E_g(cesium hexabromoplatinate (Cs₂PtBr₆)) = 1.88 eV. Caesium bromide (CsBr) has a forbidden gap of around 7.3 eV. For cesium auride (CsAu), the forbidden gap is 2.5 eV. Cs₂AgTlCl₆ (E_g = 1.96 eV) is a semiconductor.